composition, source, value [at.% Sn]
"AlNi (Pm-3m, 1273 K): Equilibrium solubility limit of Sn in B2 NiAl at 1000 °C, as a percentage of all atoms (a phase-boundary composition, not an energy; the site Sn takes is not stated)", experimental, 3